C5H4O3N4 (P21/c) was studied experimentally, and its unit cell equals 9.42 Å³ per atom.
Hf3Si2 (P4/mbm, powder) was studied experimentally, and its unit cell equals c = 3.66 Å.
SiH11C4Cl (Pna21, 160 K) was studied experimentally, and its unit cell equals a = 13.878 Å, b = 6.386 Å, c = 8.4 Å, 10.95 Å³ per atom.
As measured, Co1.7Mn1.3Ga (F-43m) is found to have a unit cell of a = 5.791 Å.
As measured, AgTe (Pnma) is found to have a unit cell of a = 20.1 Å, b = 8.882 Å, c = 4.614 Å, 25.74 Å³ per atom.
As measured, Ti3Ni4 (R-3, 293 K) is found to have a unit cell of a = 11.177 Å, c = 5.058 Å, 13.03 Å³ per atom.
YbSi3 (I4/mmm, powder, 293 K) was studied experimentally, and its unit cell equals a = 7.166 Å, c = 10.658 Å.
BaCr2PO11 (P-1) was studied experimentally, and its unit cell equals 16.65 Å³ per atom.